Measured properties

Researchers measured NaCl (Fm-3m) and found that its longitudinal speed of sound is 4.56 km/s. When Na2Ga6Te10 (R32, at 298 K, by ultrasound, on a polycrystal) is measured, the longitudinal speed of sound is 2.8 km/s.